For Ba2Cr4GeSe10, the bandgap is approximately 0.64 eV. What is the bandgap of Dy4Ti(SeO)4? It is around 0.31 eV. TiSe2's bandgap is about 0.08 eV. For Tl4PbSe3, E_g = 0.34 eV. Y4Ti(SeO)4 is characterized by a bandgap of approximately 0.32 eV. E_g(Na2ZnSe2) = 2.9 eV.